Reported measurements

FeSi (P213): Lowest Co content studied (of 0, 5 and 20% of Fe sites) at which the photoemission gap at the Fermi level, 28 meV in pure FeSi, has closed by measurement -> value 5 % of Fe replaced by Co